Band gap
- NaOsO₃: 0.1 eV
- Ti(SnO₂)₂: 1.5 eV
- SnO₂: 3.6 eV
- Ge(SeO₃)₂: 5.27 eV
- Pb₅(VO₄)₃Cl: 2.99 eV
- KV₃O₈: 1.91 eV